Y2Ni7 (R-3m, powder, rhombohedral Gd2Co7 type, hexagonal setting) by measurement -> unit cell a = 4.952 Å, c = 36.23 Å
K2PtS2 (Immm) by measurement -> unit cell b = 7.08 Å
Nb2Pb2Se4O15 (C2/c, 293 K) by measurement -> unit cell 15.45 Å³ per atom
SrTl (Pm-3m) by measurement -> unit cell a = 4.032 Å, 32.77 Å³ per atom
CoV2O6 (P-1, powder) by measurement -> unit cell b = 7.168 Å
Sr2TaO3N (I4/mmm) by measurement -> unit cell c = 12.601 Å
Ba4MnGa2S6F4 (Cmce, 293 K) by measurement -> unit cell a = 18.834 Å, b = 6.157 Å, c = 12.804 Å, 21.83 Å³ per atom
PrN (Fm-3m) by measurement -> unit cell a = 5.115 Å, 16.73 Å³ per atom
SrMoO4 (I41/a) by measurement -> unit cell a = 5.395 Å, c = 12.026 Å, 14.59 Å³ per atom
USbTe (P4/nmm, tetragonal P4/nmm) by measurement -> unit cell a = 4.321 Å, c = 9.063 Å
BaCO3 (Pnma) by measurement -> unit cell a = 6.434 Å, b = 5.316 Å, c = 8.906 Å, 15.23 Å³ per atom
Co3(SeO3)3H2O (P-1, powder, triclinic selenite hydrate, 2 K) by measurement -> unit cell a = 8.091 Å, b = 8.216 Å, c = 8.54 Å